formula	unit cell (experimental)
KFeO2 (Pbca, powder, 320 K)	a = 5.6 Å, b = 11.26 Å, c = 15.94 Å
GdBO3 (R32)	a = 6.64 Å, c = 26.71 Å, 11.3 Å³ per atom
NaFe(MoO4)2 (C2/c)	a = 9.87 Å, b = 5.31 Å, c = 13.57 Å
TmMnO3 (P63cm, powder, hexagonal ferroelectric, 300 K)	a = 6.09 Å, c = 11.38 Å
Cu2H2C2Br2N3 (C2/c, 90 K)	14.2 Å³ per atom
KEr(MoO4)2 (Pbcn, orthorhombic layered, Pbcn setting, 100 K)	a = 5.06 Å, b = 18.2 Å, c = 7.89 Å
V (Im-3m)	a = 3.02 Å, 13.8 Å³ per atom
Ti0.465Fe0.475V0.06 (Pm-3m, B2 (CsCl type))	a = 2.98 Å